BaBi₄Ti₄O₁₅ has a wider band gap (3.3 eV) than Co₂O₃ (1.8 eV). For SrB₄O₇, $E_g$ = 10.33 eV. Another example is Sr₂PbO₄, with a band gap of about 1.75 eV. Ba₂Mn₂Sb₂O has a 0.59 eV band gap. Take the band gap of DyMn₂O₅ to be around 1.78 eV. Sr0.97La0.03TiO3 is a wide-gap material with a band gap of about 3.12 eV. The band gap of Pb₂BO₃Br is approximately 3.33 eV. NaAl₁₁O₁₇ ($E_g$ = 6.0 eV) is an insulator. The band gap of Rb₂LiVO₄ is about 3.8 eV.